The valence and conduction bands of AgGaGeS4 are separated by 2.8 eV. The conduction band of CsAgCl2 lies about 4.17 eV above its valence band.